Table 7. Band gap of some solids
Material	Eg (eV)
Pb3Y	0
RbPb2Br5	3.51